LaFeNi4 (P6/mmm, for Fe, 20 K) | measured | ordered moment 2.11 μB
ErVO3 (Pnma, for V, 6 K) | measured | ordered moment 1.47 μB
NNp (Fm-3m, on a polycrystal, for Np) | measured | ordered moment 1.4 μB
TmNi2B2C (I4/mmm, for Tm) | measured | ordered moment 3.8 μB
Li2CoCl4 (Cmmm, powder, low temperature orthorhombic, for Co, 3.5 K) | measured | ordered moment 2.19 μB
Ni0.95Mn0.05 (Fm-3m, for Mn) | measured | ordered moment 3.5 μB
FeC2(SN)2 (C2/m, powder, for Fe, 10 K) | measured | ordered moment 4.95 μB
HoPt (Pnma, polycrystal, for Ho, 4.2 K) | measured | ordered moment 8.2 μB